CeRh₂As₂ is a metallic conductor, and has no forbidden gap. Zr₇₅Rh₂₅ is a metallic conductor, and has no forbidden gap.